| Material | Band-gap energy (eV) |
|---|---|
| Bi1.5Sb0.5YO4Cl | 2.1 |
| Cu3SbSe4 | 0.31 |
| Cu2Sb | 0 |
| SbTaO4 | 3.7 |
| SbSeBr | 1.84 |
| NaSb | 0.82 |